Experiments find that YbAl3 (Pm-3m, by x-ray absorption and emission) has a lanthanide valence of 2.8.